Values from experiment

compound	spin orbit splitting (experimental) [eV]
Ge (Fd-3m)	0.29